## Th2NOSb (I4/mmm)
Measured results
unit cell: a = 4.04 Å, c = 12.84 Å

## CH3NOSi (Pnma, 138 K)
Measured results
unit cell: a = 7.96 Å, b = 6.52 Å, c = 7.1 Å

## K5YCo2N12O24 (Pn-3)
Measured results
unit cell: a = 10.34 Å, 12.6 Å³ per atom

## ZnPH9C5NClO5 (P21/c, 293 K)
Measured results
unit cell: 11.1 Å³ per atom

## Hf2Au (I4/mmm, powder)
Measured results
unit cell: a = 3.23 Å, c = 11.61 Å

## ErSnPt2 (P63/mmc)
Measured results
unit cell: a = 4.5 Å, c = 8.94 Å, 19.6 Å³ per atom

## Ba3SnSb2Se8 (Pnma, orthorhombic Sr3GeSb2Se8-type, Pnma setting, 273 K)
Measured results
unit cell: a = 12.71 Å, b = 4.55 Å, c = 29.66 Å

## EuNi10P6 (Cmce)
Measured results
unit cell: a = 6.51 Å, b = 16.06 Å, c = 8.77 Å, 13.5 Å³ per atom

## MgUB2O7 (Pbcm)
Measured results
unit cell: a = 7.32 Å, b = 9.75 Å, c = 7.91 Å, 12.8 Å³ per atom

## Cs3Y2I9 (P63/mmc)
Measured results
unit cell: a = 8.41 Å, c = 21.28 Å, 46.5 Å³ per atom

## CoSiH12O6F6 (R-3)
Measured results
unit cell: a = 9.36 Å, c = 9.71 Å, 9.4 Å³ per atom

## NdCu4Au (F-43m, polycrystal, 295 K)
Measured results
unit cell: a = 7.2 Å

## Sb3Ir (Im-3)
Measured results
unit cell: a = 9.25 Å, 24.7 Å³ per atom

## Fe2P (Pnma, powder)
Measured results
unit cell: a = 5.79 Å, b = 3.55 Å, c = 6.66 Å

## EuH3CSO7 (P43, 296 K)
Measured results
unit cell: a = 6.91 Å, c = 11.6 Å, 10.7 Å³ per atom

## SrFPbBiS3 (P4/nmm, tetragonal layered, Pb/Bi disordered, 293 K)
Measured results
unit cell: a = 4.12 Å, c = 19.72 Å